What is the gap of Se (hexagonal)? It is 1.8 eV. Take the gap of Tl₂SnHgSe₄ to be 1.26 eV. The valence and conduction bands of HfS0.8Se1.2 are separated by around 1.54 eV. For Tl₂GeSe₃, the gap is 1.7 eV. Sr₂InO₃CuSe is a semiconductor with a gap of approximately 1.88 eV. The conduction band of EuCdGeSe₄ lies about 2.25 eV above its valence band. Fe0.17ZrSe2 is a narrow-gap material with a gap of about 0.43 eV. It takes 1.15 eV to lift an electron across the gap of Ga2Se0.3Te2.7. Cu₂I₂Se₆ is a semiconductor with a gap of 1.95 eV. How wide is the gap in Cu2CdGeS1.6Se2.4? It's 1.61 eV.